Measurements on ZnS (F-43m, at room temperature, on a single crystal) yield an elastic constant C44 of 46 GPa.
Measurements on Ca0.96Na0.04Al1.96Si2.04O8 (P-1) yield an elastic constant C44 of 25 GPa.
By experiment, one obtains for Ni3Al (Pm-3m, cubic L12) an elastic constant C44 of 126 GPa.
By experiment, one obtains for Zn4B6O13 (I-43m) an elastic constant C44 of 102 GPa.
By experiment, one obtains for Ti0.88Al1.12 (P4/mmm) an elastic constant C44 of 101 GPa.
By experiment, one obtains for KClO4 (Pnma) an elastic constant C44 of 6.2 GPa.
Measurements on Ge(Bi3O5)4 (I23) yield an elastic constant C44 of 26 GPa.
By experiment, one obtains for MgZn2 (P63/mmc) an elastic constant C44 of 28 GPa.
By experiment, one obtains for GaAs (F-43m, at room temperature, on a single crystal) an elastic constant C44 of 59 GPa.
Measurements on ThO2 (Fm-3m) yield an elastic constant C44 of 79 GPa.
Measurements on MoS2 (P63/mmc) yield an elastic constant C44 of 18 GPa.
By experiment, one obtains for Fe0.56Ni0.44 (Fm-3m) an elastic constant C44 of 104 GPa.
By experiment, one obtains for PbF2 (Fm-3m, at room temperature, on a single crystal) an elastic constant C44 of 21 GPa.
By experiment, one obtains for Ce (Fm-3m, 295 K) an elastic constant C44 of 19 GPa.
By experiment, one obtains for KLiSO4 (P63) an elastic constant C44 of 22 GPa.
Measurements on Ca3Al2(SiO4)3 (Ia-3d, 295 K) yield an elastic constant C44 of 105 GPa.
By experiment, one obtains for ZnS (P63mc) an elastic constant C44 of 29 GPa.
By experiment, one obtains for NaI (Fm-3m, 300 K) an elastic constant C44 of 7.3 GPa.
By experiment, one obtains for GaAsO4 (P3121) an elastic constant C44 of 31 GPa.
By experiment, one obtains for SnSe (Pnma, 300 K) an elastic constant C44 of 31 GPa.
By experiment, one obtains for Bi2Te3 (R-3m, 300 K) an elastic constant C44 of 27 GPa.
By experiment, one obtains for SnO2 (P42/mnm) an elastic constant C44 of 104 GPa.
Measurements on PbTe (Fm-3m, 300 K) yield an elastic constant C44 of 13 GPa.
Measurements on V3Si (Pm-3n, 77 K) yield an elastic constant C44 of 77 GPa.